Measured properties

As measured, GaAs0.76Sb0.24 (F-43m, nanostructure, zinc blende, micro-photoluminescence, 300 K) is found to have a band gap of 1.05 eV. BiB2O4(OH) (P31, powder, UV-Vis diffuse reflectance, 295 K) was studied experimentally, and its band gap equals 4.28 eV. (Al0.17Ga0.76In0.07)2O3 (C2/m, monoclinic beta-Ga2O3 type, spectroscopic ellipsometry) was studied experimentally, and its band gap equals 5.07 eV. Ba2LaBiO6 (C2/m, optical absorption) was studied experimentally, and its band gap equals 1.6 eV.